Measured properties

Measurements on Au (Fm-3m) yield a volume change on melting of 5.5 %.
Measurements on NaCl (Fm-3m) yield a volume change on melting of 26 %.